ZrIrSb's energy gap is 1.9 eV.

What is the energy gap of Ge7Ir3? It has none, as it is a metal.

IrMo3 is a metal, with no energy gap.

What is the energy gap of TaIrGe? It is 1.64 eV.

The energy gap of ErIr4B4 is 0 eV, as it is metallic.

Ir4Sc5Si10 is a metal (E_g = 0 eV).